With a band gap of about 1.51 eV, K₂Hg₆S₇ is a semiconductor. Rh₂S₃ possesses a band gap of about 0.8 eV. InCuSnS₄ has a band gap of 1.52 eV. CuS₂ has no band gap: it is a metal. Going from Li₂PbSiS₄ to BPS₄, the band gap rises from 2.51 eV to 3.3 eV. Al₂Ag₂Bi₂S₃Cl₈ is a semiconductor with a band gap of around 2.2 eV. Take the band gap of Pb₅S₂I₆ to be around 1.8 eV. The band gap is 2.87 eV in CdSnSCl₂, against 1.48 eV in Pb₉Sb₂₂S₄₂.